[experimental] BeO (P63mc): Lattice constant a of wurtzite BeO under a hydrostatic pressure of 2.2 GPa (the absolute value, not the change): value = 2.6883 A